| Crystal | Eg (eV) |
|---|---|
| Na6CdS4 | 2.92 |
| CsBaAsS4 | 2.91 |
| PbS | 0.41 |
| InGaS3 | 2.73 |